NdCrO₃
Band gap: 3.1 eV

NiCr₂O₄
Band gap: 1.8 eV

FeCr₂O₄
Band gap: 2.5 eV

YCr₆Ge₆
Band gap: 0 eV

Cr₃Rh
Band gap: 0 eV

ErCrO₃
Band gap: 3.28 eV